Measured properties

As measured, RbBr (Fm-3m, powder, at 589 nm) is found to have a refractive index of 1.553.
K2Ca2S3O12 (P212121, powder, at 589 nm, least principal value) was studied experimentally, and its refractive index equals 1.522.
K0.9Na0.94Mg1.97Fe0.09Mn0.01Ti0.01Si3.98Al0.02O10F2 (C2/m, at 589 nm, least principal value) was studied experimentally, and its refractive index equals 1.526.
As measured, S (Fddd, at 589.3 nm, middle principal value) is found to have a refractive index of 2.037.
MgCO3 (R-3c, powder, at 589 nm, in the basal plane) was studied experimentally, and its refractive index equals 1.7.
BaBr2O7H2 (C2/c, powder, at 589 nm, least principal value) was studied experimentally, and its refractive index equals 1.65.
BaFBr (P4/nmm, powder, at 589 nm, in the basal plane) was studied experimentally, and its refractive index equals 1.738.
As measured, Cs2CuS2O14H12 (P21/c, powder, at 589 nm, greatest principal value) is found to have a refractive index of 1.514.